Table 2. Gap of some solids
Material	$E_g$ (eV)
Ag₂GeTe₃	0.25
Cd0.95Mn0.05Te	1.66